Band gap
- InAs0.81P0.19: 0.56 eV
- Cu3AsSe4 (I-42m): 0.88 eV